Table 9. Bandgap of some solids
Material	E_g (eV)
ScV0.5P0.5O4	3.46
V₃Pb	0
Mg₃(VO₄)₂	3.85
Cu₃V₂O₈	2.0
ZrV₂O₇	2.05
Lu0.5Tm0.5VO4	3.66